| Crystal | Eg (eV) |
|---|---|
| lithium orthothiostannate | 3.54 |
| AuSn2 | 0 |
| Ag2SnTe3 | 0.08 |
| Cs2SnI3Br3 | 1.43 |
| Ga4SnS7 | 3.1 |
| Cs2SnCl2.68Br3.32 | 3.55 |
| stannic sulfide | 2.2 |
| tin(IV) iodate (Sn(IO3)4) | 3.96 |
| Na2ZnSnS4 | 3.1 |
| Cu2Tl2SnS4 | 1.4 |